Bandgap
- NaBiMoWO8: 3.24 eV
- Sr2WO5: 4.0 eV